For BiSnSbO6, $E_g$ = 2.83 eV. The conduction band of La2O2SO4 lies about 5.3 eV above its valence band. It takes approximately 3.69 eV to lift an electron across the bandgap of NaEr(MoO4)2. The accepted value for the bandgap of Ba2MgMoO6 is 2.7 eV. The bandgap in ThSO amounts to 2.22 eV. Sr2Sb2S3O2 is known to have a bandgap of 2.44 eV.